Band gap
- yttrium titanium oxysulfide: 1.9 eV
- YIn₃: 0 eV